It takes around 2.83 eV to lift an electron across the gap of Zn0.76Ga0.24N0.24O0.76. How wide is the gap in GdAB? It's 7.08 eV. Going from Ca₃SiO to indium gallium zinc oxide, the gap rises from 0.87 eV to 3.5 eV. $E_g$(BaZn(SeO₃)₂) = 3.8 eV. What is the gap of uranic oxide (UO₃)? It is about 2.3 eV.